With a band gap of 1.4 eV, Pb7Sb8S19 is a semiconductor.

With a band gap of 0.31 eV, lead(II) telluride is a narrow-gap material.

It takes about 2.04 eV to lift an electron across the band gap of lithium zinc phosphide (LiZnP).

Consider LiCdP, which has a band gap of 1.3 eV.

The band gap in Li3GaP2 amounts to 2.18 eV.

Dirhodium phosphide is a metal (E_g = 0 eV).